Laboratory data

Fe (Fm-3m, film, (100) face, 110 K): Film-averaged net spin moment per Fe atom of fcc Fe(001) films 5 to 10 monolayers thick on ferromagnetic Co(100) at 110 K, from the ferromagnetic surface region and the Fe layer at the Co interface; down from 3.0 muB at up to 4 monolayers | experimental | value 1.1 muB per Fe atom